RuGe (E_g = 0.15 eV) is a narrow-gap material.

What is the bandgap of YbAgGe? It has none, as it is a metal.